Li2InAu (F-43m) by measurement -> unit cell a = 6.466 Å, 16.90 Å³ per atom
NaNO2 (Imm2, 30 K) by measurement -> unit cell a = 3.502 Å, b = 5.379 Å, c = 5.521 Å, 13.00 Å³ per atom